Table 6. Bandgap of some solids
Material	E_g (eV)
PdSn2	0
PdP2	0.65
PdS	1.6
LaPd2Ge2	0